For GeV4S8 (F-43m), $E_g$ = 0.3 eV.

Take the bandgap of GeAs to be 0.8 eV.

EuIr4In2Ge4 and Cu2BaGeSe4 have bandgaps of 0.26 and 1.88 eV, respectively.